{"formula": "ZrFe2 (Fd-3m, at 4.2 K)", "source": "measured", "net moment [μB per formula unit]": 3.14}
{"formula": "Mn2Sb (P4/nmm, roughly, on a bulk sample)", "source": "measured", "net moment [μB per formula unit]": 1.74}
{"formula": "MnAlGe (P4/nmm, extrapolated to 0 K, by magnetisation measurements, on a single crystal)", "source": "measured", "net moment [μB per formula unit]": 1.7}
{"formula": "GdZn (Pm-3m, at 5 K, from magnetisation curves, on a polycrystal)", "source": "measured", "net moment [μB per formula unit]": 7.36}
{"formula": "Ba2NaOsO6 (Fm-3m, roughly, the net moment of a canted antiferromagnet, at a low temperature, by magnetisation measurements, on a single crystal)", "source": "measured", "net moment [μB per formula unit]": 0.2}
{"formula": "K4Fe3F12 (R-3m, at 10 K, by magnetisation and neutron diffraction, on a powder)", "source": "measured", "net moment [μB per formula unit]": 5.41}
{"formula": "CrGeTe3 (R-3, roughly, at 2 K, by SQUID magnetometry, on a single crystal)", "source": "measured", "net moment [μB per formula unit]": 3}
{"formula": "Ni2MnSn (Fm-3m)", "source": "measured", "net moment [μB per formula unit]": 4.05}
{"formula": "MnNiSb (F-43m, at 5 K, by SQUID magnetometry, on a polycrystal of several large grains)", "source": "measured", "net moment [μB per formula unit]": 4.02}
{"formula": "HfCo2Sn (Fm-3m, or 2.15 when corrected for impurity phases, extrapolated to 0 K, by SQUID magnetometry, on an arc-melted, annealed sample)", "source": "measured", "net moment [μB per formula unit]": 2.01}
{"formula": "MnGePd (P-62m, at 6 K)", "source": "measured", "net moment [μB per formula unit]": 3.5}
{"formula": "MnPt3 (Pm-3m, give or take 0.08, on a bulk sample)", "source": "measured", "net moment [μB per formula unit]": 4.04}
{"formula": "LaCo13 (Fm-3c, from the saturation induction)", "source": "measured", "net moment [μB per formula unit]": 20.28}
{"formula": "ZrFe2 (Fd-3m, at 4.2 K, from the saturation magnetisation, on a single crystal)", "source": "measured", "net moment [μB per formula unit]": 3.46}
{"formula": "UIr (P21)", "source": "measured", "net moment [μB per formula unit]": 0.5}
{"formula": "GaV4S8 (R3m, at 1.8 K, by magnetisation measurements, on a single crystal)", "source": "measured", "net moment [μB per formula unit]": 0.87}